| Crystal | Energy gap (eV) |
|---|---|
| NbN0.8 | 0 |
| Nd2SO2 | 4.28 |